Ti2Rh has no energy gap: it is a metal.

Ti3Co is metallic, so its energy gap is 0 eV.

The valence and conduction bands of Li2TiTeO6 are separated by 3.67 eV.

Nb0.1Ti0.9 has no energy gap: it is a metal.

The energy gap of Ti75Ta25 is 0 eV, as it is metallic.

It takes 1.94 eV to lift an electron across the energy gap of Er2Ti2S2O5.

Take the energy gap of La4Ti3O12 to be 3.9 eV.

The valence and conduction bands of magnesium metatitanate (MgTiO3) are separated by about 3.7 eV.

It takes around 0.3 eV to lift an electron across the energy gap of barium titanium sulfide.

Ti2AlC has an energy gap of 0 eV. It is a metal.